The forbidden gap is 2.86 eV for lithium indium diselenide (LiInSe₂), 1.34 eV for Ho₄O₄Se₃, 1.83 eV for Rb₂Ag₂GeSe₄ and 2.08 eV for CsPbPSe₄.